Values from experiment

In the laboratory, La2Mo4O15 (P21/c, powder) shows a unit cell of b = 12.77 Å.
According to lab measurements, InNi3 (Pm-3m, powder) has a unit cell of a = 3.75 Å.
In the laboratory, Fe2Mo3O8 (P63mc, powder, hexagonal kamiokite, paramagnetic, 300 K) shows a unit cell of a = 5.77 Å, c = 10.05 Å.
In the laboratory, BH12C6BrN2O4 (P1, 293 K) shows a unit cell of 10.8 Å³ per atom.
In the laboratory, Bi3.08Te1.94S0.92Se0.06 (P-3m1) shows a unit cell of a = 4.32 Å, c = 23.43 Å.
In the laboratory, GaBH18C6O (P21/c, 190 K) shows a unit cell of 9.3 Å³ per atom.
According to lab measurements, ScClO (Pmmn, 295 K) has a unit cell of b = 3.96 Å.
In the laboratory, C12H25NO5 (P1, 120 K) shows a unit cell of 8.3 Å³ per atom.
According to lab measurements, USeO (P4/nmm, 113 K) has a unit cell of a = 3.88 Å, c = 6.95 Å, 17.5 Å³ per atom.
According to lab measurements, La2Cu2O5 (Pbam) has a unit cell of a = 5.55 Å, b = 10.48 Å, c = 3.88 Å, 12.5 Å³ per atom.
According to lab measurements, FeAsS (P-1) has a unit cell of 14.5 Å³ per atom.
In the laboratory, NaPr2OsO6 (P21/c, 294 K) shows a unit cell of 13.1 Å³ per atom.
In the laboratory, BeH8N2F4 (Pna21, 20 K) shows a unit cell of a = 15 Å, b = 5.86 Å, c = 10.4 Å, 7.6 Å³ per atom.
In the laboratory, Ti2N (I41/amd, powder) shows a unit cell of a = 4.15 Å, c = 8.79 Å.
According to lab measurements, ThCo2Ge2 (I4/mmm, powder) has a unit cell of a = 4.11 Å, c = 9.93 Å.
In the laboratory, SrSeO4 (P21/c) shows a unit cell of 14.5 Å³ per atom.
In the laboratory, Sc8Te3 (C2/m, powder, 296 K) shows a unit cell of a = 28.84 Å, b = 3.85 Å, c = 22.35 Å.
According to lab measurements, La2CuO4 (Cmce, powder, 295 K) has a unit cell of a = 5.35 Å.
In the laboratory, Mn3H2Se3O10 (P-1) shows a unit cell of 14.1 Å³ per atom.
According to lab measurements, Nd2ScNbO7 (Fd-3m) has a unit cell of a = 10.53 Å.
In the laboratory, CdTe0.94S0.06 (F-43m) shows a unit cell of a = 6.46 Å.
According to lab measurements, CdP2 (P41212, tetragonal beta-CdP2) has a unit cell of a = 5.28 Å, c = 19.75 Å.
In the laboratory, NaIO3 (Pnma) shows a unit cell of a = 6.4 Å, b = 8.13 Å, c = 5.75 Å, 14.9 Å³ per atom.
According to lab measurements, H3C3BrN2 (P21/c, 200 K) has a unit cell of 12.9 Å³ per atom.
In the laboratory, Cr2.2Co0.8Al (I-4m2, inverse tetragonal Heusler (XA-derived), 100 K) shows a unit cell of a = 4.08 Å, c = 5.68 Å.
In the laboratory, Sb2Te (P-3m1) shows a unit cell of a = 4.27 Å, c = 17.63 Å.
According to lab measurements, C42H44N4S2 (P-1) has a unit cell of a = 7.18 Å, b = 7.74 Å, c = 17.95 Å.
In the laboratory, Eu2Zn2P3 (C2/m, 200 K) shows a unit cell of a = 15.65 Å, b = 4.13 Å, c = 11.55 Å.
In the laboratory, CsClO3 (R3m, 298 K) shows a unit cell of a = 6.42 Å, c = 8.25 Å, 19.7 Å³ per atom.
According to lab measurements, CuRhO2 (R-3m) has a unit cell of a = 3.08 Å, c = 17.09 Å.
In the laboratory, Ca0.78Y0.22F2.22 (Fm-3m, 293 K) shows a unit cell of a = 5.51 Å.
According to lab measurements, CaGeP2O8 (C2/c, 293 K) has a unit cell of 11.5 Å³ per atom.